With an energy gap of around 3.3 eV, B6P is a wide-gap material.

Nb2P5 is metallic, so its energy gap is 0 eV.